What is the bandgap of CeO2? It is around 3.2 eV.

Zn2Mo3O8 possesses a bandgap of around 1.9 eV.

Ca2NiOsO6 has a bandgap of approximately 0.33 eV.

The conduction band of BaPd(SeO3)2 lies 2.15 eV above its valence band.

The accepted value for the bandgap of AlSnBO4 is 3.73 eV.

The valence and conduction bands of BaTiO3 are separated by 3.22 eV.